Reported measurements

formula	heat of fusion (experimental) [kJ/mol]
LaAlO3 (Pm-3m, give or take 2, at 2,407 K, by thermal analysis)	124
GaSb (F-43m, at 991 K, by drop calorimetry)	64.9
CaTiSiO5 (C2/c, at 1,670 K, by calorimetry)	123.8
CaMoO4 (I41/a, give or take 1, at 1750 K)	100
Ho2S3 (P21/m, by differential scanning calorimetry, on a polycrystal)	47.7
Sn (I41/amd)	7.03
LiF (Fm-3m)	27.08
Na2CO3 (P63/mmc, at 1,123 K)	29.6